| Crystal | Eg (eV) |
|---|---|
| Al3Nb | 0 |
| FeGa2.724Al0.276 | 0.42 |